HfZn2
Gap: 0 eV

zinc tin arsenide
Gap: 0.7 eV

Na2ZnSe2
Gap: 2.9 eV

Sr2ZnCu2(SeO)2
Gap: 2.16 eV

ZnCd2Se3
Gap: 1.99 eV

Ni0.5Zn0.5Fe2O4
Gap: 2.02 eV